formula	thermal conductivity (experimental) [W/(m K)]
AgTlI2 (I4/mcm, polycrystal, 300 K)	0.25